FeAs2 (Pnnm) | measured | melting point 1293 K
Cs2CrO4 (P63/mmc) | measured | melting point 1236 K
NaCNO (R3m) | measured | melting point 823 K
RbBr (Fm-3m) | measured | melting point 965.1 K
Ca2Pb (Pnma) | measured | melting point 1476 K
C4H10O (P1) | measured | melting point 184 K
HfO2 (Fm-3m) | measured | melting point 3073 K
In (I4/mmm) | measured | melting point 430 K
LaHg2 (P6/mmm) | measured | melting point 1316 K
NiAl (Pm-3m) | measured | melting point 1912 K
CeNi5 (P6/mmm) | measured | melting point 1583 K
Li8ZrO6 (R-3) | measured | melting point 1539 K
K3AlF6 (Fm-3m) | measured | melting point 1258 K
C4HClN2S2 (P21/c, 5-layer polytype) | measured | melting point 386 K
CoBr2 (R-3m) | measured | melting point 949.7 K
C3H10Cl2N2O4 (P-1) | measured | melting point 325 K
UO2 (Fm-3m) | measured | melting point 3147 K
Cu2La (P6/mmm) | measured | melting point 1103 K
PuGa2 (P6/mmm) | measured | melting point 1537 K
K (Im-3m) | measured | melting point 336 K
PrCd (Pm-3m, polycrystal) | measured | melting point 1276 K
C6H12 (P21/c) | measured | melting point 130.8 K
C4H5N3O2 (Pnma) | measured | melting point 353 K
NaVO3 (C2/c) | measured | melting point 903 K